compound	electric polarisation (experimental) [μC/cm²]
LiVCuO4 (Imma, roughly, along a, in the spin-spiral phase, below 2.5 K, by pyrocurrent measurement, on a single crystal)	0.003